Cs2NaY0.997Ce0.003Br6 has a band gap of about 6.16 eV.

The accepted value for the band gap of NaSb is 0.82 eV.

The band gap is 2.8 eV in NaIn0.9Fe0.1O2, against 2.17 eV in Na4SnSe4.

NaFe(WO4)2 is known to have a band gap of about 2.3 eV.

The valence and conduction bands of NaBi(WO4)2 are separated by around 3.47 eV.